Measured properties

[experimental] ZnCu3H6Cl2O6 (R-3m): unit cell = a = 6.83 Å, c = 14.07 Å, 10.5 Å³ per atom
[experimental] C14H17 (P-1, 120 K): unit cell = 8.9 Å³ per atom
[experimental] C2H2N2S2 (Pbca, 296 K): unit cell = a = 8.25 Å
[experimental] K2MoO4 (C2/m): unit cell = a = 12.35 Å, b = 6.08 Å, c = 7.54 Å
[experimental] Ag2BiO3 (Pnn2): unit cell = a = 5.98 Å, b = 6.32 Å, c = 9.58 Å
[experimental] C11H9NO2S2 (P21/c, 120 K): unit cell = a = 5.13 Å, b = 10.45 Å, c = 20.53 Å
[experimental] CuTi1.5Co0.5S4 (Fd-3m, 293 K): unit cell = a = 9.89 Å
[experimental] LiInSe2 (Pna21, powder): unit cell = b = 8.43 Å
[experimental] NdGdAl2O6 (Pnma, 295 K): unit cell = b = 7.48 Å
[experimental] CuH8C5O5 (P21/c, 294 K): unit cell = 8.9 Å³ per atom
[experimental] Cu1.99Cd1.12Sn0.837Ga0.12Se4 (I-42m, 295 K): unit cell = a = 5.82 Å, c = 11.41 Å
[experimental] Bi2O3 (P21/c): unit cell = 16.5 Å³ per atom
[experimental] C2H3N5 (P212121, 294 K): unit cell = a = 6.89 Å, b = 9.68 Å, c = 12.72 Å, 10.6 Å³ per atom
[experimental] NaAuF4 (I4/mcm, powder): unit cell = a = 5.64 Å, c = 10.49 Å
[experimental] BaU3O14 (Pc): unit cell = 17.2 Å³ per atom
[experimental] Mn0.6Fe0.4NiGe (P63/mmc): unit cell = a = 4.07 Å, c = 5.25 Å